composition, source, order-disorder temperature [K]
"AgSbS2 (C2/c, on changing from the monoclinic to the cubic phase)", experimental, 653